Pr₃WO₆Cl₃ is a wide-gap material whose band gap is about 3.34 eV. For Po, the band gap is zero.